Measured properties

- Li5SnP3 (Fm-3m, cubic, antifluorite-related with mixed Li/Sn tetrahedral sites, 150 K): unit cell (measured) a = 5.954 Å
- CuH12C4N2Cl3 (C2/c, 100 K): unit cell (measured) 10.12 Å³ per atom
- CePdCd (P-62m): unit cell (measured) a = 7.677 Å
- C8H8N2O (P-1, 293 K): unit cell (measured) 9.66 Å³ per atom
- Ni2GeO4 (Fd-3m, powder, 8 K): unit cell (measured) a = 8.216 Å
- UVO5 (Pbcm): unit cell (measured) a = 4.123 Å, b = 12.364 Å, c = 7.207 Å, 13.12 Å³ per atom
- RuCl2O (Immm): unit cell (measured) c = 11.258 Å
- C4H12O3N6 (P-1, 184 K): unit cell (measured) 9.00 Å³ per atom
- Mn2.96Sn1.04 (P63/mmc, film, 20 nm, (0001) face): unit cell (measured) a = 5.694 Å, c = 4.532 Å
- Bi2S2O (P4/nmm, powder): unit cell (measured) a = 3.961 Å, c = 13.808 Å
- C11H9 (P-1, 150 K): unit cell (measured) 9.33 Å³ per atom
- PdSe1.9Te0.1 (Pbca): unit cell (measured) a = 5.769 Å, b = 5.897 Å, c = 7.716 Å
- TiZnO3 (R3c, powder): unit cell (measured) a = 5.095 Å, c = 13.718 Å
- C7H7N3O3 (Pmn21, 100 K): unit cell (measured) a = 8.195 Å, b = 7.289 Å, c = 6.721 Å, 10.04 Å³ per atom
- Hf0.3Zr0.7Zn2 (Fd-3m): unit cell (measured) a = 7.38 Å
- KLuS2 (R-3m): unit cell (measured) a = 3.949 Å
- DyInCo4 (F-43m, powder, 300 K): unit cell (measured) a = 7.09 Å
- Al2W (P6422): unit cell (measured) a = 4.742 Å, c = 6.606 Å
- Pb0.985Mn0.015S (Fm-3m, film): unit cell (measured) a = 5.963 Å
- K3NaSe2O8 (C2/c): unit cell (measured) 15.99 Å³ per atom
- La4Sb2Pb (I-43d): unit cell (measured) a = 9.707 Å
- EuGa4 (I4/mmm, BaAl4-type tetragonal, 30 K): unit cell (measured) a = 4.389 Å, c = 10.648 Å
- Nb0.976Sc0.024Al3 (I4/mmm): unit cell (measured) a = 3.84 Å, c = 8.617 Å
- Yb0.94Fe4Sb12.07 (Im-3): unit cell (measured) a = 9.159 Å
- K (Im-3m, 9 K): unit cell (measured) a = 5.24 Å
- Na2HC3N3O3 (Pnma): unit cell (measured) a = 6.341 Å, b = 12.238 Å, c = 6.592 Å
- OsB2 (Pmmn, powder): unit cell (measured) b = 4.684 Å
- Ba2NaOsO6 (Fm-3m): unit cell (measured) a = 8.287 Å, 14.23 Å³ per atom
- Ba0.42Ni4Sb8.2Sn3.8 (Im-3): unit cell (measured) a = 9.142 Å
- C16H18CuO10 (P-1, 293 K): unit cell (measured) 9.82 Å³ per atom
- Sr2Ru0.61Ir0.39O4 (I4/mmm, 295 K): unit cell (measured) a = 3.875 Å
- KInP2S7 (C2): unit cell (measured) a = 8.751 Å, b = 9.969 Å, c = 6.315 Å